Measured properties

By experiment, one obtains for ZnSe (F-43m, (110) face) an ionisation energy of 6.8 eV.

By experiment, one obtains for SrSnO3 (Pnma, film, 11 nm) an ionisation energy of 7.9 eV.

Measurements on CuSCN (P63mc, film, beta-CuSCN) yield an ionisation energy of 5.7 eV.

Measurements on TiO2 (P42/mnm, (110) face) yield an ionisation energy of 8.2 eV.